Table 3. Forbidden gap of some solids
Material	Eg (eV)
Cs₄MnSb₂Cl₁₂	2.98
Cd₂P₃Cl	1.87